The accepted value for the band gap of manganese selenophosphate (MnPSe3) is 2.27 eV. The accepted value for the band gap of Pb2Se2O7 is around 3.49 eV.